## CsTmSiS4 (P212121)
Measured results
unit cell: a = 6.303 Å, b = 6.647 Å, c = 17.629 Å, 26.38 Å³ per atom

## V6O11 (P-1)
Measured results
unit cell: c = 9.569 Å

## Sr3In2P4 (Pnnm)
Measured results
unit cell: b = 16.323 Å

## YbI3 (R-3, powder)
Measured results
unit cell: c = 20.72 Å

## EuH24C6S3N3O12 (P-1, 296 K)
Measured results
unit cell: 9.62 Å³ per atom

## Cr3B7ClO13 (F-43c)
Measured results
unit cell: a = 12.132 Å, 9.30 Å³ per atom

## LaMn2Ge1.06Si0.94 (I4/mmm, ThCr2Si2-type tetragonal, 300 K)
Measured results
unit cell: a = 4.159 Å, c = 10.791 Å

## YNbO4 (C2/c)
Measured results
unit cell: 12.22 Å³ per atom